Laboratory data

- ZrMnP (Pnma, orthorhombic TiNiSi-type, 2 K): saturation moment per atom (experimental) 0.6 μB
- Ni2MnSn (Fm-3m): saturation moment per atom (experimental) 1.002 μB
- HoFe9.5Mo2.5 (I4/mmm, 5 K): saturation moment per atom (experimental) 0.1077 μB
- SmMn2Ge0.8Si1.2 (I4/mmm, 1.5 K): saturation moment per atom (experimental) 0.272 μB
- SmCr0.93Ge3 (P63/mmc): saturation moment per atom (experimental) 0.2556 μB
- Cr2Si2Te6 (R-3, along c, 2 K): saturation moment per atom (experimental) 0.5662 μB
- Fe3.125Co0.175Ge (P63/mmc, 5 K): saturation moment per atom (experimental) 1.554 μB
- SmPd2Al3 (P6/mmm, 1.9 K): saturation moment per atom (experimental) 0.02667 μB
- Ca2CoOsO6 (P21/c, powder, 5 K): saturation moment per atom (experimental) 0.177 μB
- Pd0.88Ni0.12 (Fm-3m, 10 K): saturation moment per atom (experimental) 0.23 μB
- MnGe (P213, ceramic, cubic B20 (FeSi type)): saturation moment per atom (experimental) 1 μB
- TaAlCo2 (Fm-3m): saturation moment per atom (experimental) 0.375 μB
- Ho (P63/mmc): saturation moment per atom (experimental) 10.34 μB
- RbCr(SO4)2 (P-3, powder, 1.8 K): saturation moment per atom (experimental) 0.25 μB
- La2MnNiO6 (P21/c, polycrystal, 5 K): saturation moment per atom (experimental) 0.42 μB
- Fe1.8Co1.2Si (Fm-3m, 1.8 K): saturation moment per atom (experimental) 1.4 μB
- Er2Mn2O7 (Fd-3m, polycrystal, 2 K): saturation moment per atom (experimental) 1.718 μB
- FePd3 (Pm-3m): saturation moment per atom (experimental) 1.147 μB
- Nd5Co21B4 (P6/mmm): saturation moment per atom (experimental) 1.037 μB
- Fe2MnGe (P63/mmc): saturation moment per atom (experimental) 1.375 μB
- Co2TiSn (Fm-3m, film, L2_1 full Heusler): saturation moment per atom (experimental) 0.495 μB
- Fe2CrAl (Fm-3m, 2 K): saturation moment per atom (experimental) 0.3952 μB
- Fe1.4Co0.6MnSi (Fm-3m, L2_1 full Heusler, 3 K): saturation moment per atom (experimental) 0.875 μB
- YNi2Co2Si (P6/mmm, 5 K): saturation moment per atom (experimental) 0.04846 μB